For YRh₃B, the bandgap is zero.

BBO is an insulator with a bandgap of approximately 6.2 eV.

Rh₇B₃ is a metal ($E_g$ = 0 eV).

LaRh₃B is a metal ($E_g$ = 0 eV).

Ba₅(BO₃)₃F has a 5.3 eV bandgap.

The valence and conduction bands of BaAlBO₃F₂ are separated by 7.52 eV.